The conduction band of Ti0.99Sn0.01O2 lies 3.32 eV above its valence band. With a band gap of approximately 2.7 eV, CeTi₂O₆ is a semiconductor. The conduction band of CsLa₂Ti₂NbO₁₀ lies 3.85 eV above its valence band. For disodium hexatitanate, the band gap is 3.5 eV. The accepted value for the band gap of Y₄Ti(SeO)₄ is approximately 0.32 eV. Consider tetratitanium heptoxide, which has a band gap of 0.25 eV. Take the band gap of Hf0.3Ti0.7Se2 to be approximately 0.1 eV. Going from Zr0.2Ti0.8S3 to Ti0.995Cu0.005O2, the band gap rises from 1.19 eV to 3.17 eV. For Nb0.1Ti0.9, the band gap is zero.